MnC₂(SN)₂ is a wide-gap material. Its forbidden gap is 4.2 eV.

The accepted value for the forbidden gap of NdHfO₂N is about 3.4 eV.

SrCaTa₂(NO₂)₂ has a 2.35 eV forbidden gap.

V₃AsN is a metal (Eg = 0 eV).

The forbidden gap of Zn0.9Ge0.9Ga0.2N2 is around 3.05 eV.

BaZrN₂ has a forbidden gap of 1.97 eV.